The band gap is 1.4 eV for Cu2Sn0.5Si0.5S3, 0.79 eV for Ba3Sn0.87Bi2.13Se8, 1.87 eV for SnS1.7Se0.3, 2.23 eV for GeSnS3, 0.9 eV for SnSe, 1.95 eV for SnS1.76Se0.24, 4.42 eV for Rb2SnCl6, 0 eV for Y2Rh3Sn5, 2.72 eV for SrHgSnS4 and 0.97 eV for Ba3SnSb2Se8.